Some typical values of the band gap are 2.42 eV for CsSnBrCl2 and 4.79 eV for potassium lead chloride (KPb2Cl5).